Values from experiment

composition, source, melting point [K]
NdAlO3 (Pm-3m), lab-measured, 2373
LaAu (Cmcm), lab-measured, 1598
"Na3SbSe3 (P213, powder)", lab-measured, 870
NaHg2 (P6/mmm), lab-measured, 626.2
Ca (Im-3m), lab-measured, 1115
Pt (Fm-3m), lab-measured, 2042
Hf (Im-3m), lab-measured, 2500
CaIn2 (P63/mmc), lab-measured, 1108
"MoF5 (C2/m, powder)", lab-measured, 319
AlBr3 (P21/c), lab-measured, 370.6
Y2Fe17 (P63/mmc), lab-measured, 1673
Pm (Im-3m), lab-measured, 1315
GdGa2 (P6/mmm), lab-measured, 1673
Ho2O3 (P63/mmc), lab-measured, 2688
C20H14N4 (P-1), lab-measured, 622
CaZrO3 (Pm-3m), lab-measured, 2638
Eu2O3 (Im-3m), lab-measured, 2632
C14H8S6 (P21/c), lab-measured, 447
NaAlH4 (I41/a), lab-measured, 453
Pr2O3 (Im-3m), lab-measured, 2584
Bi12SiO20 (I23), lab-measured, 1168
K2NaAlF6 (Fm-3m), lab-measured, 1227
"Cs2LiVO4 (Cmc21, powder)", lab-measured, 1101
YVO4 (I41/amd), lab-measured, 2083